For Rb2TeCl6, the band gap is 2.38 eV. Another example is BiTeI, with a band gap of 0.38 eV. Ni3TeO6 is known to have a band gap of 2.6 eV. EuTe has a band gap of about 2.0 eV. ThTc2 is metallic, so its band gap is 0 eV. The band gap of Tc is 0 eV, as it is metallic.